Measured properties

Experiment gives Cr2FeS4 (Fd-3m, powder, for Fe) an ordered moment of 4.2 μB.

Experiments find that Ru2CrGe (Fm-3m, powder, for Cr, 5 K) has an ordered moment of 1.4 μB.

Experiment gives CoS2 (Pa-3, for Co) an ordered moment of 0.85 μB.

Experiments find that Ce3InN0.92 (Pm-3m, for Ce, 1.8 K) has an ordered moment of 1.8 μB.

Experiments find that PrSi (Pnma, powder, for Pr, 4.2 K) has an ordered moment of 2.8 μB.

Experiment gives TbCo3B2 (P6/mmm, for Co) an ordered moment of 0.13 μB.

Experiment gives KMnP (P4/nmm, powder, for Mn, 12 K) an ordered moment of 4 μB.

Experiments find that MgV2O4 (I-4m2, tetragonally distorted spinel, for V) has an ordered moment of 0.47 μB.

Experiments find that Mn5Ge3 (P63/mcm, hexagonal D8_8 Mn5Si3-type, for Mn) has an ordered moment of 2.6 μB.

Experiments find that Ho11Ni4In9 (Cmmm, powder, for Ho, 2 K) has an ordered moment of 8.9 μB.

Experiments find that Nd2NaRuO6 (P21/c, powder, double perovskite, for Nd) has an ordered moment of 2.3 μB.

Experiment gives Yb(FeGe)6 (P6/mmm, powder, for Fe, 1.5 K) an ordered moment of 1.7 μB.